composition, source, value [muB per Ti]
"TiAu (Pm-3m, polycrystal): Ordered antiferromagnetic moment per Ti atom in the orthorhombic Pmma (B19) form of TiAu at low temperature, estimated from neutron diffraction (the Pmma phase's own value, not a difference from the CsCl phase)", lab-measured, 0.15